| Crystal | Eg (eV) |
|---|---|
| BaFe2Al9 | 0 |
| Cs2FeAgCl6 | 1.55 |
| BiFeWO6 | 2.35 |
| Lu0.5Sc0.5FeO3 | 1.75 |
| ferric titanate | 2.2 |
| barium iron arsenide | 0 |